The band gap is 0 eV for CsBi2, 0 eV for Cs, 3.6 eV for CsLaGeS4, 2.5 eV for CsTl0.84Cl3, 2.57 eV for CsPbBr2Cl, 2.0 eV for Cs2O, 3.2 eV for Cs4Cd(BiCl6)2, 3.25 eV for CsBa2Nb3O10, 3.0 eV for Cs2In2Cl6 and 1.0 eV for K2CsSb.